Cs2Ga2S5 is a semiconductor. Its forbidden gap is 2.91 eV.

Ga has no forbidden gap: it is a metal.

Nb5GaSn2 has no forbidden gap: it is a metal.

Consider Ga2.25As0.75Se2.25, which has a forbidden gap of 1.7 eV.

How wide is the forbidden gap in In0.821Ga0.179As? It's 0.54 eV.

Take the forbidden gap of CuIn0.88Ga0.12Se2 to be 1.02 eV.

The forbidden gap in LiGaSiS4 amounts to 4.11 eV.

The valence and conduction bands of Ga2Te3 are separated by 1.1 eV.

The conduction band of AgGa0.5In0.5Se2 lies around 1.4 eV above its valence band.

For Fe1.4Ga0.6O3, the forbidden gap is approximately 2.46 eV.